By experiment, one obtains for SeO2 (P42/mbc, 286 K) a unit cell of a = 8.362 Å, c = 5.061 Å, 14.75 Å³ per atom.

By experiment, one obtains for C21H12F7N2O2 (P-1, 100 K) a unit cell of 10.74 Å³ per atom.

By experiment, one obtains for Cu8.06Pd1.794Sn3.146 (P63/m) a unit cell of a = 7.409 Å, c = 8.008 Å.

Measurements on Ag0.706Pd0.294 (Fm-3m, 132 nm) yield a unit cell of a = 4.033 Å.

By experiment, one obtains for BaYb2NiO5 (Immm) a unit cell of a = 3.745 Å, b = 5.707 Å, c = 11.04 Å, 13.11 Å³ per atom.

By experiment, one obtains for Sc2Mn2O7 (Fd-3m) a unit cell of a = 9.586 Å.

By experiment, one obtains for Ti0.36Al0.64N (Fm-3m, NaCl structure (cubic)) a unit cell of a = 4.158 Å.

Measurements on CoMoH2SeO7 (P-1, 293 K) yield a unit cell of 11.26 Å³ per atom.

By experiment, one obtains for Ca2Ni7P4 (Pmn21) a unit cell of a = 3.703 Å, b = 9.209 Å, c = 10.378 Å, 13.61 Å³ per atom.

By experiment, one obtains for C16H13N3O3 (R3, 125 K) a unit cell of a = 15.486 Å, c = 5.077 Å, 10.04 Å³ per atom.

By experiment, one obtains for HC3N3O3 (P21/c, 296 K) a unit cell of 11.31 Å³ per atom.

Measurements on PrGa1.02Si0.98 (I41/amd, 120 K) yield a unit cell of c = 14.296 Å.

Measurements on Sb7Se8F35 (P21/c, 198 K) yield a unit cell of 17.35 Å³ per atom.

By experiment, one obtains for AgCSN (C2/c) a unit cell of a = 8.774 Å, b = 7.972 Å, c = 8.182 Å.

By experiment, one obtains for NH11CoC5O7S (P21, 293 K) a unit cell of 9.44 Å³ per atom.

Measurements on HoFeO3 (Pnma, powder, orthorhombic perovskite, Pnma setting, 300 K) yield a unit cell of a = 5.591 Å, b = 7.602 Å, c = 5.278 Å.

Measurements on NaSrSb (P-62m, 200 K) yield a unit cell of c = 4.848 Å.

By experiment, one obtains for Eu3Ag2 (P4/mbm) a unit cell of a = 8.461 Å, c = 4.515 Å, 32.32 Å³ per atom.

Measurements on AlH12C4N10F5 (Fdd2, 293 K) yield a unit cell of a = 20.727 Å, b = 29.749 Å, c = 3.631 Å, 8.75 Å³ per atom.

By experiment, one obtains for C3H3ON2Cl (P-1, 150 K) a unit cell of 11.90 Å³ per atom.

Measurements on H4PbC6S2 (P21/c, 293 K) yield a unit cell of 13.05 Å³ per atom.

By experiment, one obtains for Rb2PdI6 (Fm-3m) a unit cell of a = 11.185 Å.

By experiment, one obtains for Zn2H3C2SN3O5 (Pnma, 90 K) a unit cell of a = 7.318 Å, b = 6.812 Å, c = 13.785 Å, 10.74 Å³ per atom.

By experiment, one obtains for NdAsO4 (I41/a) a unit cell of c = 11.603 Å.